Silver thioantimonite is characterized by a bandgap of 1.8 eV. Sn2SbS2I3's bandgap is about 1.5 eV. Consider RbSb, which has a bandgap of about 0.88 eV. The valence and conduction bands of sodium metathioantimonite are separated by around 1.73 eV. Co(SbO3)2 has a bandgap of 1.82 eV. It takes approximately 0.65 eV to lift an electron across the bandgap of Ca3AlSb3.